Table 4. Band gap of some solids
Material	E_g (eV)
ZrSnS3	1.16
BaZr0.8Sn0.2O3	4.5
SnS0.4Se1.6	1.41
PtSn	0
Cs2HgSn3S8	2.72
SnS1.88Se0.12	2.01
CsSn2Br5	3.3
cadmium tin arsenide	0.26
ditin trisulfide (Sn2S3)	1.1
tin monoxide	0.7